SnP2S6 is known to have a forbidden gap of about 2.3 eV. The forbidden gap of Li2MgSnSe4 is about 2.62 eV. Lanthanum tristannide has no forbidden gap: it is a metal. Take the forbidden gap of Rb2Sn4S9 to be about 2.56 eV. Ag2BaSnS4 has a 1.88 eV forbidden gap. V3Sn is a metal (E_g = 0 eV). For BaMnSnS4, the forbidden gap is 1.9 eV. The forbidden gap is 1.9 eV in SnS1.6Se0.4, against 1.6 eV in copper magnesium tin sulfide. With a forbidden gap of 1.53 eV, SnS0.8Se1.2 is a semiconductor.